The energy gap is 0 eV for La7Pd3, 0.65 eV for PdP2, 0 eV for PdTl2 and 1.6 eV for PdS.